ScN (Fm-3m, film): Slope of the direct zone-centre (Gamma) transition energy of rocksalt Sc1-xAlxN with Al fraction x, for x = 0 to 0.2 (3.80 eV at x = 0); positive means Al raises the energy | lab-measured | value 1.45 eV per unit x